$E_g$(Li2BaGeSe4) = 2.4 eV.

PbMo6Se8 is a metal, with no band gap.

What is the band gap of Hg3Se2Cl2? It is 3.2 eV.

The accepted value for the band gap of Cu3SbSe4 is around 0.31 eV.

Pb0.6Ge0.4Se exhibits a band gap of 0.4 eV.

Ag2BaGeSe4 ($E_g$ = 1.57 eV) is a semiconductor.

What is the band gap of Tl2GeSe3? It is 1.7 eV.

ReSeS is a semiconductor whose band gap is 1.39 eV.

With a band gap of 1.87 eV, NaAsSe2 is a semiconductor.

The valence and conduction bands of WSe2 are separated by 1.2 eV.